compound	linear thermal expansion coefficient (lab-measured) [10⁻⁶/K]
Zr2SB (P63/mmc, polycrystal, 99.03% dense, 295 to 1473 K)	7.64